{"formula": "CuH12C6S2O12F4 (P-1, 153 K)", "source": "lab-measured", "unit cell": "10.48 Å³ per atom"}
{"formula": "UGeS (P4/nmm, powder)", "source": "lab-measured", "unit cell": "c = 8.323 Å"}
{"formula": "PNb9O25 (I4/m, powder, tetragonal Wadsley-Roth shear structure)", "source": "lab-measured", "unit cell": "a = 15.62 Å, c = 3.829 Å"}
{"formula": "C30H12O4 (P-1, 298 K)", "source": "lab-measured", "unit cell": "a = 9.009 Å, b = 9.437 Å, c = 12.056 Å"}
{"formula": "Pr2Ni7P4 (Pmn21)", "source": "lab-measured", "unit cell": "a = 3.773 Å, b = 9.239 Å, c = 10.434 Å, 13.99 Å³ per atom"}
{"formula": "Sr3GdRhO6 (R-3c, powder)", "source": "lab-measured", "unit cell": "a = 9.784 Å, c = 11.42 Å"}
{"formula": "Sb (R-3m)", "source": "lab-measured", "unit cell": "a = 4.308 Å, c = 11.274 Å"}
{"formula": "Na2SrGeS4 (R3c, 296 K)", "source": "lab-measured", "unit cell": "a = 23.543 Å, c = 6.946 Å, 23.15 Å³ per atom"}
{"formula": "ThMn12 (I4/mmm)", "source": "lab-measured", "unit cell": "a = 8.74 Å, c = 4.95 Å"}
{"formula": "Zn0.9Co0.1V2O4 (Fd-3m, 300 K)", "source": "lab-measured", "unit cell": "a = 8.411 Å"}
{"formula": "Ce3NiGaS7 (P63, powder)", "source": "lab-measured", "unit cell": "c = 6.03 Å"}
{"formula": "HfSiS (P4/nmm, tetragonal PbFCl type)", "source": "lab-measured", "unit cell": "a = 3.52 Å, c = 8 Å"}
{"formula": "Mg0.6Fe2.4O4 (Fd-3m)", "source": "lab-measured", "unit cell": "a = 8.396 Å"}
{"formula": "Cs2PuCl4O2 (C2/m, 141 K)", "source": "lab-measured", "unit cell": "29.50 Å³ per atom"}
{"formula": "Fe0.95Co0.05Ga3 (P42/mnm)", "source": "lab-measured", "unit cell": "a = 6.264 Å, c = 6.554 Å"}
{"formula": "NbO2 (I41/a)", "source": "lab-measured", "unit cell": "a = 13.698 Å, c = 5.976 Å, 11.68 Å³ per atom"}
{"formula": "Zn2P2H7CN5O8 (P21/c, 293 K)", "source": "lab-measured", "unit cell": "10.03 Å³ per atom"}
{"formula": "AgH3C3N2 (Pbca, 293 K)", "source": "lab-measured", "unit cell": "a = 6.408 Å, b = 6.499 Å, c = 19.948 Å, 11.54 Å³ per atom"}
{"formula": "DyFe10V2 (I4/mmm)", "source": "lab-measured", "unit cell": "a = 8.478 Å, c = 4.761 Å"}
{"formula": "Cs2PdP2Se6 (C2/c)", "source": "lab-measured", "unit cell": "a = 12.975 Å, b = 8.328 Å, c = 13.057 Å"}
{"formula": "Sb2O3 (Fd-3m)", "source": "lab-measured", "unit cell": "a = 11.14 Å, 17.28 Å³ per atom"}
{"formula": "NH9CoC2P2O7 (P-1, 293 K)", "source": "lab-measured", "unit cell": "8.97 Å³ per atom"}
{"formula": "PtO2F6 (Ia-3)", "source": "lab-measured", "unit cell": "a = 10.032 Å, 14.02 Å³ per atom"}
{"formula": "PH5NO3 (Pccn, 210 K)", "source": "lab-measured", "unit cell": "a = 7.237 Å, b = 11.484 Å, c = 9.373 Å, 9.74 Å³ per atom"}
{"formula": "PtPb4 (P4/nbm)", "source": "lab-measured", "unit cell": "a = 6.695 Å, c = 6.009 Å"}
{"formula": "WS2 (P63/mmc, monolayer, 1H trigonal prismatic single layer)", "source": "lab-measured", "unit cell": "a = 3.17 Å"}
{"formula": "HfTe3 (P21/m, powder, monoclinic ZrSe3-type, 295 K)", "source": "lab-measured", "unit cell": "a = 5.88 Å, b = 3.9 Å, c = 10.063 Å"}
{"formula": "S (Pbcn)", "source": "lab-measured", "unit cell": "a = 18.58 Å, b = 13.181 Å, c = 8.6 Å, 26.33 Å³ per atom"}
{"formula": "HfGe2 (Cmcm, polycrystal)", "source": "lab-measured", "unit cell": "c = 3.751 Å"}
{"formula": "Ce3Ni2B2N2.7 (I4/mmm, 295 K)", "source": "lab-measured", "unit cell": "a = 3.57 Å, c = 20.25 Å"}
{"formula": "Li3AsO4 (Pnma, powder)", "source": "lab-measured", "unit cell": "a = 10.76 Å"}
{"formula": "ZnH20S2N2O14 (P21/c)", "source": "lab-measured", "unit cell": "8.72 Å³ per atom"}